NdNiO₃ has a 0.2 eV band gap. What is the band gap of TiNi₂Sn? It has none, as it is a metal. With a band gap of approximately 1.68 eV, magnesium nickel hydride (Mg₂NiH₄) is a semiconductor. The band gap of NiTa₂ is 0 eV, as it is metallic. Nickelous fluoride is characterized by a band gap of about 9.0 eV. K(NiSe)₂ is a metal ($E_g$ = 0 eV).